The band gap is 2.06 eV for strontium iron niobate (Sr₂FeNbO₆) and 3.84 eV for La₃WO₆Cl₃.